The accepted value for the band gap of Ce3Pt3Sb4 is 0.08 eV.

NiPtSi is a metal, with no band gap.

PtGe2 has a band gap of 0 eV. It is a metal.

The band gap of PtGa2 is 0 eV, as it is metallic.

CePtSi is metallic, so its band gap is 0 eV.

PuPt2 is metallic, so its band gap is 0 eV.